Reported measurements

EuTe (Fm-3m, film, 5 K) | experimental | highest zone-centre phonon 110 cm⁻¹
EuB6 (Pm-3m, 300 K) | experimental | highest zone-centre phonon 1260 cm⁻¹
KMgF3 (Pm-3m, at room temperature, by far-infrared reflectivity, on a single crystal) | experimental | highest zone-centre phonon 457 cm⁻¹
MoTe2 (P63/mmc, few layer, 2 layers, hexagonal 2H, 300 K) | experimental | highest zone-centre phonon 291 cm⁻¹